PbI2 (P63mc, film, differential reflectance) by measurement -> band gap 2.4 eV